Table 2. Band gap of some solids
Material	$E_g$ (eV)
TlDyP₂Se₆	2.03
LaFS0.11Se0.89	2.23
PbTe0.65Se0.35	0.3
In1.2Ga0.8HgSe4	1.79